Cs2SnCl5.77Br0.23's band gap is 4.63 eV. BaBrI ($E_g$ = 5.58 eV) is an insulator. Pb4SeBr6 possesses a band gap of about 1.6 eV. Cesium cadmium tribromide (CsCdBr3) is a wide-gap material. Its band gap is approximately 4.1 eV. Ditellurium bromide (Te2Br) exhibits a band gap of 0.6 eV. What is the band gap of Cs3Bi1.34Sb0.66Br9? It is 2.49 eV.